Reported measurements

MgZnAg2 (Fm-3m) by measurement -> unit cell a = 6.452 Å, 16.78 Å³ per atom
LaNiO3 (R-3c) by measurement -> unit cell a = 5.454 Å, c = 13.101 Å, 11.25 Å³ per atom
SrGa2O4 (P21/c) by measurement -> unit cell 14.42 Å³ per atom
ZnH8O4F2 (Pca21) by measurement -> unit cell a = 12.63 Å, b = 5.288 Å, c = 7.54 Å, 8.39 Å³ per atom
PrCrGe3 (P63/mmc, 295 K) by measurement -> unit cell a = 6.142 Å, c = 5.704 Å, 18.63 Å³ per atom
Li8Pb3 (R-3m) by measurement -> unit cell a = 4.757 Å, c = 32.048 Å, 19.03 Å³ per atom
CsRe3Se4Br2 (P21/c) by measurement -> unit cell 27.45 Å³ per atom
Cs2Ag0.6Na0.4FeCl6 (Fm-3m, 295 K) by measurement -> unit cell a = 10.3 Å
TiNb (Im-3m) by measurement -> unit cell a = 3.286 Å
Sr2InF7 (P21/c) by measurement -> unit cell 13.81 Å³ per atom
C9H5N (P-1, 120 K) by measurement -> unit cell 11.28 Å³ per atom
LaMn2Si0.1Ge1.9 (I4/mmm, 295 K) by measurement -> unit cell a = 4.192 Å, c = 10.962 Å
Cs6GaSb3 (P21/m) by measurement -> unit cell 44.01 Å³ per atom
RbOs2O6 (Fd-3m, beta-pyrochlore) by measurement -> unit cell a = 10.12 Å
Mg4Ir7As6 (Im-3m) by measurement -> unit cell a = 8.082 Å
NaIO3 (Pna21) by measurement -> unit cell a = 5.747 Å, b = 6.396 Å, c = 8.129 Å, 14.94 Å³ per atom